According to lab measurements, SrCO3 (Pnma, 298 K) has a highest zone-centre phonon of 1546 cm⁻¹.
In the laboratory, PbI2 (P-3m1, film) shows a highest zone-centre phonon of 93.97 cm⁻¹.
According to lab measurements, Bi2Te2Se (R-3m, 8 K) has a highest zone-centre phonon of 157.7 cm⁻¹.
In the laboratory, FeH2SO5 (C2/c, powder, 295 K) shows a highest zone-centre phonon of 3391 cm⁻¹.
In the laboratory, BaFe2Se3 (Pnma, 20 K) shows a highest zone-centre phonon of 296.5 cm⁻¹.
In the laboratory, NbCu3S4 (P-43m) shows a highest zone-centre phonon of 440 cm⁻¹.
According to lab measurements, CsO2 (I4/mmm, 300 K) has a highest zone-centre phonon of 1137 cm⁻¹.
According to lab measurements, Si0.5Ge0.5 (Fd-3m, diamond-type random alloy, 300 K) has a highest zone-centre phonon of 490 cm⁻¹.
In the laboratory, HgS (P3121, powder, cinnabar) shows a highest zone-centre phonon of 347.6 cm⁻¹.
According to lab measurements, BaBiO3 (C2/m, breathing-distorted perovskite) has a highest zone-centre phonon of 565 cm⁻¹.
In the laboratory, Ca0.33V2O5 (C2/m, beta, monoclinic, 300 K) shows a highest zone-centre phonon of 978 cm⁻¹.
In the laboratory, KTaO3 (Pm-3m, 300 K) shows a highest zone-centre phonon of 546 cm⁻¹.
In the laboratory, KAgPSe3 (P21/c, powder) shows a highest zone-centre phonon of 460 cm⁻¹.
In the laboratory, Mo1.16W0.84Se4 (P63/mmc, 9 layers, 300 K) shows a highest zone-centre phonon of 348 cm⁻¹.
In the laboratory, Pr2CuO4 (I4/mmm, T' structure, body-centred tetragonal, 300 K) shows a highest zone-centre phonon of 505 cm⁻¹.
According to lab measurements, AlSb (F-43m) has a highest zone-centre phonon of 319 cm⁻¹.
In the laboratory, Zn(GaO2)2 (Fd-3m, powder) shows a highest zone-centre phonon of 706 cm⁻¹.
In the laboratory, K2IrCl6 (Fm-3m, powder, cubic, 300 K) shows a highest zone-centre phonon of 350 cm⁻¹.
According to lab measurements, Dy(HO)3 (P63/m, powder) has a highest zone-centre phonon of 3600 cm⁻¹.
According to lab measurements, Nd2O3 (P-3m1, powder) has a highest zone-centre phonon of 437 cm⁻¹.
According to lab measurements, AgBr (Fm-3m, 290 K) has a highest zone-centre phonon of 79 cm⁻¹.
According to lab measurements, NiO (Fm-3m, at room temperature, by infrared reflectivity, on a single crystal) has a highest zone-centre phonon of 399 cm⁻¹.
According to lab measurements, KBH4 (Fm-3m, powder, 295 K) has a highest zone-centre phonon of 2312 cm⁻¹.
In the laboratory, BaFe2Se3 (Pnma, 300 K) shows a highest zone-centre phonon of 290 cm⁻¹.
According to lab measurements, NdScO3 (Pnma, 295 K) has a highest zone-centre phonon of 667 cm⁻¹.
In the laboratory, BiSBr (Pnma, film) shows a highest zone-centre phonon of 283 cm⁻¹.
According to lab measurements, CsCuCl3 (P6122, the highest Raman line between 100 and 320 cm⁻¹, at 9.2 K, by Raman spectroscopy, on a powder) has a highest zone-centre phonon of 292 cm⁻¹.
According to lab measurements, Cs2AgBiCl6 (Fm-3m, powder) has a highest zone-centre phonon of 282 cm⁻¹.
In the laboratory, Si0.86Ge0.14 (Fd-3m) shows a highest zone-centre phonon of 511 cm⁻¹.
According to lab measurements, Ho2Mn2O7 (Fd-3m, powder) has a highest zone-centre phonon of 596 cm⁻¹.
In the laboratory, TmPO4 (I41/amd, 295 K) shows a highest zone-centre phonon of 1065 cm⁻¹.
In the laboratory, CrN (Fm-3m, film, 300 K) shows a highest zone-centre phonon of 403 cm⁻¹.